CuY is a metallic conductor, and has no band gap. For YVO3, Eg = 1.7 eV. LaY has a band gap of 0 eV. It is a metal. Yttrium tetraboride (YB4) has a band gap of 0 eV. It is a metal. Yttrium phosphide has a band gap of 1.0 eV. How wide is the band gap in Y4S3(Si2O7)? It's 3.6 eV. With a band gap of about 3.18 eV, AgYSiS4 is a wide-gap material. Rh2Y3 is a metal, with no band gap. For yttrium sesquicarbide (Y2C3), the band gap is zero. Ge10Ir4Y5 has no band gap: it is a metal.